| Crystal | E_g (eV) |
|---|---|
| V2AsC | 0 |
| As0.41P0.59 | 0.19 |
| Ba2As2S5 | 2.02 |
| As0.72P0.28 | 0.17 |
| LiAsSe2 | 1.06 |
| MnAs | 0 |
| RhAsS | 1.2 |
| FeAs2 | 0.2 |
| ZnSiAs2 | 1.7 |
| K2Au2SnS4 | 2.78 |